Laboratory data

SiO2 (P3121, in the basal plane, 295 K): Slope of the thermal diffusivity (not conductivity) of single-crystal alpha-quartz perpendicular to the c axis with quasi-hydrostatic pressure (not biaxial strain), at room temperature, up to 33 kbar; positive means the diffusivity rises under compression | lab-measured | value 3.1 1e-4 cm2/(s kbar)
SiO2 (P3121, polycrystal, 295 K): Slope of the thermal diffusivity (not conductivity) of polycrystalline alpha-quartz with quasi-hydrostatic pressure (not biaxial strain), at room temperature, up to 33 kbar; positive means the diffusivity rises under compression | lab-measured | value 4.5 1e-4 cm2/(s kbar)